LaS1.86Se0.14 has an energy gap of 2.5 eV.

For Li2HgGeSe4, E_g = 2.27 eV.